Reported measurements

Q: What electron mobility has been measured for Sn1.02Ge0.98O4 (P42/mnm, 110 nm, 7.8e+18 carriers per cm³, Hall, 295 K)?
A: 24 cm²/(V s).

Q: What electron mobility has been measured for BN (P63/mmc, in the basal plane, drift, 295 K)?
A: 34.2 cm²/(V s).

Task: give the experimental result for Bi2Te2Se (R-3m, 1e+18 carriers per cm³, Hall, 295 K).
Answer: electron mobility 330 cm²/(V s)

Task: give the experimental result for Pb0.67Sn0.33Se (Fm-3m, 1.1e+19 carriers per cm³, Hall, 295 K).
Answer: electron mobility 350 cm²/(V s)

Q: What electron mobility has been measured for Sr0.97La0.03SnO3 (Pnma, film, 300 nm, Hall, 295 K)?
A: 18 cm²/(V s).

Task: give the experimental result for FeS2 (Pa-3, Hall, 300 K).
Answer: electron mobility 200 cm²/(V s)

Q: What electron mobility has been measured for Bi2SeO2 (I4/mmm, 8.5e+16 carriers per cm³, in the basal plane, Hall, 300 K)?
A: 420 cm²/(V s).

Q: What electron mobility has been measured for GaN (P63mc, 1.1e+15 carriers per cm³, Hall, 300 K)?
A: 1480 cm²/(V s).

Task: give the experimental result for InAs0.65P0.35 (F-43m, Hall, 300 K).
Answer: electron mobility 5300 cm²/(V s)

Task: give the experimental result for TiO2 (I41/amd, film, in the basal plane, Hall, 300 K).
Answer: electron mobility 31 cm²/(V s)

Task: give the experimental result for Tl2InGaTe4 (I4/mcm, 4.8e+12 carriers per cm³, Hall, 295 K).
Answer: electron mobility 527 cm²/(V s)

Q: What electron mobility has been measured for CsPbBr3 (Pnma, drift, 295 K)?
A: 181 cm²/(V s).

Q: What electron mobility has been measured for In4Se2.95 (Pnnm, 1.7e+17 carriers per cm³, Hall, 320 K)?
A: 242.7 cm²/(V s).

Task: give the experimental result for Mg2Sn (Fm-3m, 295 K).
Answer: electron mobility 370 cm²/(V s)

Task: give the experimental result for Mg2Si (Fm-3m, Hall, 300 K).
Answer: electron mobility 405 cm²/(V s)